Some typical values of the bandgap are 0 eV for YbPd, 4.9 eV for ytterbia (Yb2O3), 1.35 eV for ytterbium(II) selenide (YbSe), 1.86 eV for ZnLa2Se4, 2.1 eV for zinc silicon diphosphide (ZnSiP2), 2.81 eV for Zn3In2S6, 2.3 eV for Cu2Ga2.4ZnS5.6, 2.0 eV for Li2ZnSnSe4, 1.12 eV for Eu(ZnAs)2 and 2.65 eV for ZnHg3S2Cl4.